{"formula": "La2Ti2SiO9 (C2/m)", "source": "experimental", "unit cell": "12.4 Å³ per atom"}
{"formula": "Ba3MgSb2O9 (P63/mmc)", "source": "experimental", "unit cell": "a = 5.84 Å, c = 14.41 Å, 14.2 Å³ per atom"}
{"formula": "Ca2Hf7O16 (R-3)", "source": "experimental", "unit cell": "a = 6.33 Å, c = 26.4 Å, 12.2 Å³ per atom"}
{"formula": "C7H5NO2 (P-1, 180 K)", "source": "experimental", "unit cell": "9.6 Å³ per atom"}
{"formula": "Cr0.83Al0.17N (Fm-3m, film)", "source": "experimental", "unit cell": "a = 4.16 Å"}
{"formula": "SnS (Pnma, orthorhombic, c, setting)", "source": "experimental", "unit cell": "c = 3.98 Å"}
{"formula": "TeH8C4O2F4 (C2/c, 100 K)", "source": "experimental", "unit cell": "10.0 Å³ per atom"}
{"formula": "Ta0.907Sc0.093Al3 (I4/mmm)", "source": "experimental", "unit cell": "a = 3.84 Å, c = 8.57 Å"}
{"formula": "Ca2Nb2O7 (P21)", "source": "experimental", "unit cell": "b = 5.5 Å"}
{"formula": "NaLa2IrO6 (P21/c)", "source": "experimental", "unit cell": "13.4 Å³ per atom"}
{"formula": "Co2.6Al0.4O4 (Fd-3m)", "source": "experimental", "unit cell": "a = 8.09 Å"}
{"formula": "HfFeGe (P-62m)", "source": "experimental", "unit cell": "a = 6.56 Å, c = 3.73 Å"}
{"formula": "EuRu2P2 (I4/mmm)", "source": "experimental", "unit cell": "a = 4.03 Å, c = 10.77 Å"}
{"formula": "Bi2Se3 (R-3m, rhombohedral alpha, hexagonal setting)", "source": "experimental", "unit cell": "a = 4.14 Å, c = 28.64 Å"}
{"formula": "C9H5F4IO2S (P-1, 110 K)", "source": "experimental", "unit cell": "12.3 Å³ per atom"}
{"formula": "Sr3GaAs3 (Pnma, 200 K)", "source": "experimental", "unit cell": "b = 19.27 Å"}
{"formula": "RbFeO2 (Pbca, 298 K)", "source": "experimental", "unit cell": "a = 5.76 Å, b = 11.51 Å, c = 16.28 Å, 16.9 Å³ per atom"}
{"formula": "Ni3S2 (R32, powder)", "source": "experimental", "unit cell": "a = 5.75 Å, c = 7.12 Å"}
{"formula": "NbSe2 (P63/mmc, powder)", "source": "experimental", "unit cell": "a = 3.44 Å"}
{"formula": "Ag6Ge2O7 (P21)", "source": "experimental", "unit cell": "a = 5.37 Å, b = 9.98 Å, c = 16.22 Å"}
{"formula": "TiCo2Si (Fm-3m, powder)", "source": "experimental", "unit cell": "a = 5.74 Å"}
{"formula": "WO2 (P21/c)", "source": "experimental", "unit cell": "11.1 Å³ per atom"}
{"formula": "C (Fd-3m, diamond)", "source": "experimental", "unit cell": "a = 3.57 Å"}
{"formula": "SrTi0.8Zr0.2O3 (Pm-3m)", "source": "experimental", "unit cell": "a = 3.94 Å"}